Laboratory data

In the laboratory, Al0.72Ga0.28N (P63mc, 300 K) shows an electron mass of 0.34 m_e. In the laboratory, BaSnO3 (Pm-3m, doped, cubic perovskite, 300 K) shows an electron mass of 0.19 m_e. In the laboratory, Bi2Se3 (R-3m, in the basal plane) shows an electron mass of 0.13 m_e. In the laboratory, GaAs (F-43m, film, zinc blende, 4.2 K) shows an electron mass of 0.066 m_e.